Experimental results

compound & method & unit cell \\
\hline
Ba0.93La0.07SnO3 (Pm-3m, film) & experiment & a = 4.122 Å \\
Fe2.4Ti0.6O4 (Fd-3m) & experiment & a = 8.476 Å \\